The valence and conduction bands of Na₂BaSnS₄ are separated by 3.27 eV. For AgGaSnSe₄, the band gap is 1.7 eV. What is the band gap of LaSn₃? It has none, as it is a metal. It takes about 4.2 eV to lift an electron across the band gap of BaZr0.5Sn0.5O3. KInSnS₄ is a semiconductor whose band gap is 2.3 eV. SnSe (E_g = 0.9 eV) is a semiconductor.